For Cd0.9482Zn0.0518Te, E_g = 1.54 eV.

YbZnSn is a metal, with no bandgap.